Table 8. Bandgap of some solids
Material	$E_g$ (eV)
Hf₂Rh	0
NiHf₂	0
CoHf₂	0
HfS1.66Se0.34	1.73
HfSe₃	1.02
Pd₂HfIn	0
Hf₃Ge	0
KHfCuS₃	1.7
AsHfOs	0
Hf₃Ge₂	0